YPd3 has no band gap: it is a metal. What is the band gap of Pd3Sn2? It has none, as it is a metal. For palladium disulfide, $E_g$ = 0.7 eV. Zr4Pd2O is a metal ($E_g$ = 0 eV). The band gap of GePdYb is 0 eV, as it is metallic. The accepted value for the band gap of BaPd(SeO3)2 is around 2.15 eV. Pb2Pd is a metal ($E_g$ = 0 eV). PdSSe is a semiconductor whose band gap is about 0.65 eV. What is the band gap of InPd? It has none, as it is a metal. LaPdBi has a band gap of approximately 0.05 eV.